For TaPbS2, the band gap is zero. (TaSe4)2I is known to have a band gap of approximately 0.26 eV.